Experimental results

| compound | direction of the moments, measured |
|---|---|
| PrMnSi (P4/nmm, in the orthorhombic phase below about 80 K, at 2 K, by neutron diffraction) | in the basal plane |
| Ca3Mn2O7 (Cmc21) | along the 19.4 Å axis |
| GdVO4 (I41/amd) | along c |
| Ge2Mn2Tb (I4/mmm, down to 3 K, by magnetometry, on a single crystal) | along c |
| CuBi2O4 (P4/ncc, at 3.5 K, by polarised neutron diffraction, on a single crystal) | in the basal plane |
| TbScO3 (Pnma, at 2 K, by angle-dependent magnetisation, on a single crystal) | perpendicular to the 7.92 Å axis, at ±48° to the 5.47 Å axis |
| EuZnGe (P63/mmc, at a low temperature, by magnetic susceptibility, on a single crystal) | in the basal plane |
| FeS6Ta3 (P6322, at 10 K, by magnetisation measurements, on a single crystal) | along c |
| EuRhAl4Si2 (P4/mmm, at 1.8 K, from magnetisation curves, on a single crystal) | along c |
| FePt (P4/mmm, at 276 K, by vibrating-sample magnetometry, on an epitaxial film) | along c |
| CeSb (Fm-3m, at 5.6 K, by neutron diffraction, on a single crystal) | along [001] |
| U3Sb4 (I-43d) | along [100] |
| AlNiU (P-62m, of the U moments, for U) | along c |